The bandgap is 0 eV for TaTe2, 2.35 eV for Rb6Ta4S25, 2.6 eV for Tl3TaS4, 0 eV for Ti75Ta25, 4.0 eV for TbTaO4, 1.4 eV for TbMn2O5, 2.0 eV for TbO2, 2.44 eV for Tb4GaSbS9, 0 eV for Mo6S8Tb and 1.38 eV for Tb4O4Se3.